What is the band gap of LiLuF₄? It is 11.0 eV. $E_g$(BaBrF) = 8.3 eV.